Experimental results

composition	value (measured) [1e-5 eV cm2/kp]
Te (P3121): Pressure coefficient of the band gap, dEg/dp, under hydrostatic pressure up to 5000 kp/cm2 (about 0.49 GPa); negative means the gap narrows on compression	-1.3